KAl0.33Te1.67O6 is a semiconductor. Its gap is approximately 2.05 eV. The gap of KNiF₃ is approximately 6.2 eV. Going from K₃Sb (α) to K₂Hg₃Ge₂S₈, the gap rises from 1.1 eV to 2.7 eV. K₂Sn₂S₈ is characterized by a gap of around 2.16 eV. How wide is the gap in K₂HgSnSe₄? It's about 2.01 eV.